Band-gap energy
- trimagnesium diantimonide (Mg3Sb2): 0.82 eV
- Mg2PN3: 5.0 eV
- magnesium silicon arsenide (MgSiAs2): 1.83 eV
- MgY6Si2S14: 2.26 eV
- calcium magnesium silicide: 0.26 eV
- K2Mg0.5Zn2.5Se4: 3.06 eV
- Mg0.375Mn0.625GeN2: 2.7 eV
- magnesium difluoride (MgF2): 12.2 eV
- strontium magnesium molybdate: 2.7 eV
- magnesium metatitanate: 3.7 eV